Table 1. Gap of some solids
Material	Eg (eV)
CdBr2	4.5
CuTeBr	1.4
Cs2SnCl4.86Br1.14	4.03
BiOBr0.625I0.375	1.84
Cs2Au2Br6	1.6
CsSnI2Br	1.4
MgBr2	8.2
CsPbBr2.7Cl0.3	2.36
CsSn0.66Ge0.34Br3	1.9
Rb3Sb2Br9	2.48